Pb2Ge(SeO3)4 is a wide-gap material. Its band gap is about 4.1 eV. Cs2MgGe3Se8 has a 2.04 eV band gap. Sr2InO3CuSe exhibits a band gap of 1.88 eV. The accepted value for the band gap of CuIn3Se5 is around 1.21 eV. SnS0.4Se1.6 exhibits a band gap of around 1.41 eV. How wide is the band gap in BGSe? It's approximately 2.64 eV. How wide is the band gap in Cu2HgSnSe4? It's 0.17 eV. Another example is beryllium selenide (BeSe), with a band gap of about 4.2 eV. Li0.2Na0.8AsSe2 is a semiconductor with a band gap of 1.57 eV. It takes about 1.43 eV to lift an electron across the band gap of Ba2AsSbSe5.